| Crystal | Gap (eV) |
|---|---|
| FeGa2.634Al0.366 | 0.4 |
| CASN | 4.91 |
| Li₃AlP₂ | 2.75 |
| SrSn0.8Al0.2O3 | 4.0 |
| tantalum trialuminide (TaAl₃) | 0 |
| NaAl(MoO₄)₂ | 4.5 |
| aluminum | 0 |
| (Al0.11Ga0.89)2O3 | 4.88 |
| nickel trialuminide | 0 |
| Pd₂HfAl | 0 |